LaCoAsO is a metal, with no gap. For cadmium germanium arsenide (CdGeAs2), the gap is approximately 0.53 eV. The valence and conduction bands of SmZnAsO are separated by 1.9 eV. Magnesium arsenide (Mg3As2) is known to have a gap of approximately 2.6 eV.